Ba5Nb4O15
Forbidden gap: 3.8 eV

BaSn2S5
Forbidden gap: 2.35 eV

K2BaP2S6
Forbidden gap: 4.1 eV

BaOs4Sb12
Forbidden gap: 0 eV

BaBiTe3
Forbidden gap: 0.26 eV

barium iridium trioxide (BaIrO3)
Forbidden gap: 0.15 eV